Band-gap energy
- Ti75Ta25: 0 eV
- Ti0.99Cu0.01O2: 3.08 eV